Reported measurements

[measured] ZnO (P63mc): Solubility limit of S in bulk wurtzite ZnO: the largest fraction x of O replaced by S in single-phase ZnO1-xSx mixed crystals; higher x, up to 0.96, gives two phases (synthesis temperature not given in the abstract): value = 0.05 fraction of O sites